Gd4O4Se3 has a forbidden gap of 1.46 eV. K(NiSe)2 is metallic, so its forbidden gap is 0 eV. The forbidden gap in MnSb2Se4 amounts to 0.31 eV. RbPbPSe4 is a semiconductor whose forbidden gap is 2.07 eV. The forbidden gap of SnTe(PbSe)4 (0.14 eV) is narrower than that of K2Cd(SeO3)2 (4.77 eV).